The valence and conduction bands of lanthanum lutetium oxide (LaLuO₃) are separated by 5.6 eV.

For Sr₂Co(BO₃)₂, Eg = 3.5 eV.